LiB₃O₅ possesses a band gap of 7.78 eV. For Ti0.993V0.007O2, the band gap is approximately 3.18 eV.